The accepted value for the bandgap of YOF is 7.2 eV. AgCNO is a wide-gap material with a bandgap of 4.0 eV. $E_g$(Sr2WO5) = 4.0 eV. CuWO4 is a semiconductor. Its bandgap is around 2.3 eV.